Table 6. Band gap of some solids
Material	E_g (eV)
Eu2Ga3Ir	0
Li2IrO3	0.34
La3Ir3O11	0.06
Ir2Sc	0
In3Ir	0
IrMo3	0